$E_g$(cadmium osmate (Cd2Os2O7)) = 0.08 eV. What is the band gap of B2LuOs? It has none, as it is a metal. The band gap of LuOs3B2 is 0 eV, as it is metallic. OsZr is a metallic conductor, and has no band gap. Sb2Os has a band gap of 0.2 eV. What is the band gap of NpOs2? It has none, as it is a metal. What is the band gap of OsTa? It has none, as it is a metal. TiOsP is a metallic conductor, and has no band gap. Osmium disilicide possesses a band gap of 1.4 eV. Consider OsSbS, which has a band gap of about 1.2 eV.